Cs2Sn0.5Ti0.5Br6 is a semiconductor. Its bandgap is 1.82 eV.

BaBrI possesses a bandgap of 5.58 eV.

The valence and conduction bands of Cs2SnCl5.77Br0.23 are separated by about 4.63 eV.

Rb2TeBr6 (Eg = 2.19 eV) is a semiconductor.

Y2C2Br2 is metallic, so its bandgap is 0 eV.

Consider CsSnBrCl2, which has a bandgap of about 2.42 eV.